| Crystal | Bandgap (eV) |
|---|---|
| Sr3Ti2O5F4 | 3.51 |
| Cu3TiO4 | 2.15 |